Sr2MnGe2O7 is a wide-gap material. Its forbidden gap is 3.5 eV.

The conduction band of distrontium magnesium disilicate lies 7.0 eV above its valence band.

For Na2SrSnS4, the forbidden gap is 3.12 eV.

Strontium iron molybdenum oxide (Sr2FeMoO6) has no forbidden gap: it is a metal.

Going from Sr2InO3CuS to Ba0.4Sr0.6Nb2O6, the forbidden gap rises from 2.29 eV to 3.35 eV.